How wide is the forbidden gap in Tl4PbTe3? It's about 0.19 eV. PbSe has a 0.27 eV forbidden gap. PbS has a 0.41 eV forbidden gap. The forbidden gap is 2.47 eV in CsPbBr2.1Cl0.9, against 0.11 eV in Pb0.83Sn0.17Se. What is the forbidden gap of Pb3Na? It has none, as it is a metal.